Values from experiment

PrMnSi2 (Cmcm, powder, 4.2 K) by measurement -> saturation moment per atom 1 μB
EuCuSb (P63/mmc, hexagonal ABC-type layered, 2 K) by measurement -> saturation moment per atom 2.067 μB
Lu2MnCoO6 (P21/c, ceramic, monoclinic double perovskite, 0.5 K) by measurement -> saturation moment per atom 0.6 μB
TbNi4B (P6/mmm, polycrystal) by measurement -> saturation moment per atom 0.9833 μB
NiGeRh2 (Fm-3m, 4.2 K) by measurement -> saturation moment per atom 0.1425 μB
GdNi2B2C (I4/mmm, 1.5 K) by measurement -> saturation moment per atom 1.2 μB
Mn(SbO3)2 (P-31m, powder, 2.4 K) by measurement -> saturation moment per atom 0.5444 μB
BaSrFeReO6 (Fm-3m, 4 K) by measurement -> saturation moment per atom 0.327 μB
MnPt3 (Pm-3m, film, 20 K) by measurement -> saturation moment per atom 0.98 μB
Ho2Mn2O7 (Fd-3m, powder, 5 K) by measurement -> saturation moment per atom 1.218 μB
La2Ni7 (P63/mmc, 4.2 K) by measurement -> saturation moment per atom 0.08556 μB
MnSbPt (F-43m, polycrystal, 100 K) by measurement -> saturation moment per atom 1.36 μB
ZnCr2Se4 (Fd-3m, spinel, 5 K) by measurement -> saturation moment per atom 0.82 μB
EuPtAs (I41md, tetragonal LaPtSi-type, 2 K) by measurement -> saturation moment per atom 2.333 μB
MnInNi2 (Fm-3m, 5 K) by measurement -> saturation moment per atom 1.028 μB
YCo4Ga (P6/mmm, 4 K) by measurement -> saturation moment per atom 0.7167 μB